Reported measurements

Task: give the experimental result for C6H4N2O4 (P21/c, powder).
Answer: highest zone-centre phonon 3110 cm⁻¹